The energy gap is 2.86 eV for CsPbBr0.3Cl2.7, 3.1 eV for Cs4GeP4S12, 4.37 eV for Cs4PbCl6 and 3.5 eV for CsNbWO6.